For Mo0.91W0.09Te2, $E_g$ = 0.98 eV.

MoWS₄ is known to have a band gap of around 1.4 eV.

Rb₂Ba(MoO₄)₂ is known to have a band gap of 4.4 eV.

The conduction band of Mo₄Ru₂Se₈ lies around 1.3 eV above its valence band.

SmMo₆Se₈ is a metal, with no band gap.

The band gap of Ba₂Mo₁₅Se₁₉ is 0 eV, as it is metallic.